Measured properties

## PrTiFe11 (I4/mmm)
Lab-measured results
unit cell: a = 8.59 Å